Values from experiment

[experimental] Sr3Ti1.5Fe0.5O6.75 (I4/mmm): unit cell = a = 3.897 Å, c = 20.305 Å
[experimental] TiOF2 (Pm-3m): unit cell = a = 3.808 Å
[experimental] FePH6CNO5 (P21/c, 293 K): unit cell = 8.52 Å³ per atom
[experimental] CuSe2 (Pa-3): unit cell = a = 6.123 Å
[experimental] ErH9C4N2O8 (Pca21, 290 K): unit cell = a = 18.264 Å, b = 6.566 Å, c = 7.562 Å, 9.45 Å³ per atom
[experimental] FeO (R-3m, 12 K): unit cell = a = 3.035 Å, c = 7.547 Å, 10.04 Å³ per atom
[experimental] K2V3P4O17 (Pna21): unit cell = a = 17.407 Å, b = 11.344 Å, c = 7.296 Å, 13.85 Å³ per atom
[experimental] Li3Cu2SbO6 (C2/m, powder): unit cell = a = 5.471 Å, b = 8.721 Å, c = 5.387 Å